Bandgap
- IrMo3: 0 eV
- MoAl2: 0 eV
- YMo6S8: 0 eV
- Bi2Mo2O9: 3.1 eV
- Ti0.625Mo0.375: 0 eV
- magnesium molybdate (MgMoO4): 4.97 eV